| Compound | Band gap (eV) |
|---|---|
| AgGaSe₂ | 1.8 |
| CsHgSbSe₃ | 1.65 |
| AgInGeSe₄ | 1.58 |
| MnPSe₃ | 2.27 |
| BaFe₂Se₃ | 0.25 |
| Pb0.97Ge0.03Se | 0.25 |